Some typical values of the band gap are 4.39 eV for CuAlBrCl3, 0.42 eV for FeGa2.724Al0.276, 0 eV for LaAl2Ge2, 0 eV for CeAl2Ga2, 2.31 eV for AgAl0.2Ga0.8O2, 0 eV for Th3Al2, 14.2 eV for Ar, 2.03 eV for GaP0.5As0.5, 1.55 eV for CdSiAs2 and 1.33 eV for CuPbAsS3.